Laboratory data

BN (P63mc) by measurement -> unit cell a = 2.549 Å, c = 4.223 Å
ZrTaB4 (P6/mmm) by measurement -> unit cell a = 3.12 Å
C8H4Br2O2 (C2/c, 200 K) by measurement -> unit cell a = 17.33 Å, b = 3.9 Å, c = 13.887 Å
Cu2SnS3 (Cc) by measurement -> unit cell 20.11 Å³ per atom